## BP (F-43m)
Experimental results
band gap: 2.1 eV

## GdFeO3 (Pnma, powder, UV-vis diffuse reflectance)
Experimental results
band gap: 2.18 eV

## AgGaS1.8Se0.2 (Pna21, nanostructure, UV-vis absorption edge)
Experimental results
band gap: 2.64 eV

## Xe (Fm-3m)
Experimental results
band gap: 9.29 eV

## Bi2Te3 (R-3m, ceramic, rhombohedral, FTIR optical absorption, 300 K)
Experimental results
band gap: 0.14 eV

## RbSn2Br5 (I4/mcm, powder, diffuse reflectance)
Experimental results
band gap: 3.08 eV

## Ba0.4Sr0.6Nb2O6 (P4bm, ceramic, tetragonal tungsten bronze, UV-visible absorption)
Experimental results
band gap: 3.35 eV

## GaN (P63mc)
Experimental results
band gap: 3.34 eV

## SrTi0.91Zr0.09O3 (Pm-3m, UV-visible absorption onset)
Experimental results
band gap: 3.17 eV

## CuInS0.8Se1.2 (I-42d, diffuse reflectance)
Experimental results
band gap: 1.09 eV

## SiAs (C2/m, powder, diffuse reflectance)
Experimental results
band gap: 1.45 eV

## LiCaAlF6 (P-31c, synchrotron VUV reflection and luminescence excitation spectra)
Experimental results
band gap: 12.65 eV

## Al0.666Ga0.334N (P63mc, wurtzite (hexagonal), spectroscopic transmittance/reflectance)
Experimental results
band gap: 4.87 eV

## Cd0.95Ni0.05S (F-43m, nanostructure, diffuse reflectance edge)
Experimental results
band gap: 2.5 eV

## SnS2 (P-3m1, nanostructure, 3.1 nm, UV-visible diffuse reflectance edge)
Experimental results
band gap: 2.35 eV

## ZnSe (F-43m, film, optical transmission)
Experimental results
band gap: 2.68 eV